EuNi2P2 is a metallic conductor, and has no bandgap.

The bandgap of EuV2BiO8 is 2.64 eV.

Another example is EuScCuS3, with a bandgap of 1.63 eV.

For EuCuAs, the bandgap is zero.